Pb0.97Ge0.03Se ($E_g$ = 0.25 eV) is a narrow-gap material. The conduction band of GeS0.79Se0.21 lies about 1.49 eV above its valence band.